How wide is the band gap in PrFeO₃? It's 1.99 eV.

What is the band gap of bismuth iron chromium oxide? It is around 1.5 eV.

Lu₂Fe₃Si₅ is a metal, with no band gap.

In₂FeS₄ has a band gap of approximately 1.38 eV.